Table 1. Band gap of some solids
Material	Eg (eV)
PdSc	0
PdSe2	0.4
Pd1.25Te2	0
LaPd2Sb2	0
CaPd2As2	0
PuPd3	0
Pd3P	0
Pd5B2	0
LaPdBi	0.05
Pd3Sn2	0